The band gap of Ta3Pd3Te14 is 0 eV, as it is metallic. Going from CuTaO3 to KTaN2, the band gap rises from 2.23 eV to 2.5 eV. The valence and conduction bands of SrTaO2N are separated by approximately 2.1 eV. Ta3Ir is a metallic conductor, and has no band gap. Ta2Se is a metal ($E_g$ = 0 eV). Ta2N is a metal, with no band gap. The band gap in RbLaTa2O7 amounts to 3.88 eV. For Ta3Be2, the band gap is zero. $E_g$(BaTaO2N) = 1.8 eV.